Sr₂MnGe₂O₇ is a wide-gap material with a band gap of 3.5 eV. Si0.046Ge0.945Sn0.009 has a 0.7 eV band gap.